| Material | Eg (eV) |
|---|---|
| Cs3Sb0.26Bi1.74Cl9 | 2.95 |
| BiCuSO | 1.07 |
| Bi7O5F11 | 4.05 |
| SrPt2Bi2 | 0 |
| ZnBi12O20 | 2.69 |
| Cs3Bi1.6Sb0.4Br9 | 2.52 |
| Pb7Bi4Se13 | 0.29 |
| PbBi2Te4 | 0.2 |
| Bi2Ir2O7 | 0 |
| TlPb2Br0.5I4.5 | 2.39 |